Values from experiment

compound & method & ordered moment [μB] \\
\hline
Tm2Ni1.78In (P4/mbm, for Tm, 1.6 K) & experiment & 6.09 \\
LiCrO2 (R-3m, give or take 0.13, for Cr) & experiment & 2.68 \\
YNi3 (R-3m, for Ni) & experiment & 0.073 \\
HoB2C2 (P4/mbm, below 4.5 K, by neutron diffraction, on a powder, for Ho) & experiment & 6.4 \\
BiCrO3 (C2/c, powder, monoclinic distorted perovskite, for Cr) & experiment & 2.55 \\
Gd3Co0.85Ni1.15 (C2/m, for Gd, 5 K) & experiment & 7.44 \\
HoNi2B2C (I4/mmm, for Ho) & experiment & 8.6 \\
YMnO3 (P63cm, powder, hexagonal ferroelectric, for Mn, 1.5 K) & experiment & 3.09 \\
Sr2Cr3As2O2 (I4/mmm, powder, for Cr) & experiment & 3.34 \\
DyMnSi (Pnma, give or take 0.1, at 2 K, by neutron diffraction, on a powder, for Mn) & experiment & 3.2 \\
Sr2Cu3(ClO2)2 (I4/mmm, for Cu, 10 K) & experiment & 0.4 \\
MnSb2O6 (P321, powder, trigonal chiral P321, for Mn, 2.6 K) & experiment & 4.6 \\